LiInO₂ is a wide-gap material with a band gap of 4.0 eV. The band gap of Ce₂IrIn₈ is 0 eV, as it is metallic. U₂Pd₂In is a metallic conductor, and has no band gap. CePtIn is a metal (E_g = 0 eV).